Table 3. Energy gap of some solids
Material	Eg (eV)
Ag0.5Ga0.5Ge0.5Se2	1.86
RbZnAgS2	2.05
AgGaGe2Se6	2.15
Cd2GaAgS4	2.28
Li0.5Ag0.5GaSe2	2.2
Ag3CuS2	1.05
AgGa0.5In0.5Se2	1.4
AgAlSe2	2.55
Ag0.25Zn0.75	0
Cu0.68Ag0.3InTe2	0.9